| Material | Gap (eV) |
|---|---|
| Bi₂InNbO₇ | 2.7 |
| GeNb₂ | 0 |
| LiNb0.25Ta0.75O3 | 4.18 |
| NbSe₂ | 0 |
| NbSiAs | 0 |
| AgNbO₃ | 2.8 |